Si0.096Ge0.882Sn0.022
Band gap: 0.74 eV

Ga4SnS7
Band gap: 3.1 eV

Sn1.03Te
Band gap: 0.21 eV

Cu2.05Mn0.98Sn0.99Se4
Band gap: 1.21 eV